## C8H10O (P-1, 100 K)
Measured results
unit cell: 8.7 Å³ per atom

## K4Ba2N5O10 (C2/m)
Measured results
unit cell: 21.7 Å³ per atom

## C3H2P2NF4 (P-1, 100 K)
Measured results
unit cell: 14.1 Å³ per atom

## Sr4GaCN5 (P21/c, 150 K)
Measured results
unit cell: 16.7 Å³ per atom

## NdAuSb (P63/mmc, powder, YPtAs-type hexagonal, 298 K)
Measured results
unit cell: a = 4.58 Å, c = 16.48 Å

## Be12W (I4/mmm)
Measured results
unit cell: c = 4.22 Å

## Zn2BIr2 (Cmcm)
Measured results
unit cell: a = 2.81 Å, b = 26.57 Å, c = 10.24 Å, 12.7 Å³ per atom

## TaFe(PbO3)2 (R3m, 300 K)
Measured results
unit cell: a = 5.66 Å, c = 6.94 Å

## Fe2(SO4)3(H2O)9 (R-3, powder, trigonal paracoquimbite, hexagonal setting, 300 K)
Measured results
unit cell: a = 10.97 Å, c = 51.47 Å

## In0.42Sn0.58Te (Fm-3m)
Measured results
unit cell: a = 6.28 Å

## MgFe2P2H18O18 (P-1)
Measured results
unit cell: 8.6 Å³ per atom

## CoNbF6 (R-3, powder)
Measured results
unit cell: c = 13.96 Å